## InSb (F-43m, film, 295 K): Decrease of the room-temperature band gap (absorption edge) of InSb per 1% of Sb atoms replaced by Bi, up to 2.4% Bi (approximate; positive means the gap narrows)
Measured results
value: 35 meV per % Bi

## GaSb (F-43m, film, 300 K): Approximate reduction of the 300 K band gap per 1% of Sb replaced by Bi, linear up to 9.6% Bi; positive means the gap narrows
Measured results
value: 35 meV per % Bi